SrLa4Ti4O15 is a wide-gap material. Its band gap is 3.82 eV. With a band gap of 5.79 eV, RbZn2BBr2O3 is an insulator.